For Y3Os4Ge13, the band gap is zero.

It takes 3.03 eV to lift an electron across the band gap of Ti0.77Ge0.23O2.

Tl2Ge2Se5 is a semiconductor whose band gap is 2.0 eV.

For Cd4GeSe6, $E_g$ = 1.77 eV.

What is the band gap of UCu2Ge2? It has none, as it is a metal.

KGaGeSe4 has a band gap of 2.32 eV.